Measured properties

Task: give the experimental result for H2C2N (Pna21, 210 K).
Answer: unit cell a = 11.651 Å, b = 9.475 Å, c = 3.762 Å, 10.38 Å³ per atom